## YMoB4 (Pbam)
Experimental results
unit cell: a = 6.038 Å, b = 11.672 Å, c = 3.617 Å

## Nb0.916Sc0.076Al3.008 (I4/mmm)
Experimental results
unit cell: a = 3.838 Å, c = 8.618 Å

## CdS (P63mc, nanostructure)
Experimental results
unit cell: a = 4.121 Å, c = 6.732 Å

## Sr1.05Eu0.95GeSe4 (P21)
Experimental results
unit cell: a = 6.982 Å, b = 7.092 Å, c = 8.458 Å